SiP is known to have a band gap of 1.71 eV.

PRuTi has a band gap of 0 eV. It is a metal.

It takes about 0.4 eV to lift an electron across the band gap of CoPS.

How wide is the band gap in Ag6Ge10P12? It's around 0.76 eV.